Ba2As2Se5 has a 1.45 eV band gap.

For Sn2SbSe2I3, $E_g$ = 1.22 eV.

For CuSe3Br, the band gap is 2.0 eV.

How wide is the band gap in ZrSe3? It's around 1.1 eV.